Bandgap
- Ca5As2(NH)2: 2.01 eV
- Zn0.24Ga0.76N0.76O0.24: 2.78 eV